The band gap is 5.06 eV for NaH4C3N3O4, 6.2 eV for Al23O27N5, 2.61 eV for C10H4N4S4, 3.79 eV for ThNCl, 3.6 eV for SrSi6N8 and 1.15 eV for Sr3SbN.